The bandgap of Cs2SnCl2.97Br3.03 is 3.59 eV. Eg(RbBr) = 7.4 eV. RbGeBr₃ is characterized by a bandgap of approximately 2.74 eV. BiBr0.5I0.5 exhibits a bandgap of 0.1 eV. For CsSnCl1.5Br1.5, the bandgap is 2.26 eV. How wide is the bandgap in Cs2SnCl2.57Br3.43? It's 3.51 eV. AgBr0.75I0.25 possesses a bandgap of approximately 2.45 eV. What is the bandgap of Te₂Br? It is 0.6 eV. BiOBr0.875I0.125 is characterized by a bandgap of approximately 2.0 eV. Another example is CuTeBr, with a bandgap of 1.4 eV.